Consider vanadium dioxide, which has a band gap of around 0.65 eV. How wide is the band gap in lutetium orthovanadate (LuVO4)? It's 3.8 eV. Lu0.5Pr0.5VO4 and thulium orthovanadate have band gaps of 3.21 and 3.7 eV, respectively.